Energy gap
- Zn(OH)F: 3.6 eV
- C₁₀H₈: 5.0 eV
- Bi₂O₂(OH)(NO₃): 3.24 eV
- NiOOH: 1.75 eV
- C₁₄H₁₀: 3.9 eV
- Cu₆Ge₆O₂₄H₁₂: 3.76 eV